Another example is TlTaS₃, with a gap of about 0.78 eV. The gap of Tl₂TeI₆ is 1.47 eV. Tl₂GeTe₅ exhibits a gap of around 0.17 eV. How wide is the gap in Tl₂Au₄S₃? It's around 1.63 eV. AgTlSe₂ and Tl₂Hg₃S₄ have gaps of 0.72 and 2.05 eV, respectively. For Tl₄SnSe₄, the gap is about 1.5 eV. Tl₃TaS₄ possesses a gap of around 2.6 eV. The valence and conduction bands of Tl₆SI₄ are separated by around 2.04 eV. Tl₂SnTe₅'s gap is 0.25 eV.